Ce₃Sn is a metallic conductor, and has no band gap. How wide is the band gap in BaCeCuS₃? It's 1.8 eV. Cerium diantimonide (CeSb₂) is a metallic conductor, and has no band gap. CeMg₃ has a band gap of 0 eV. It is a metal.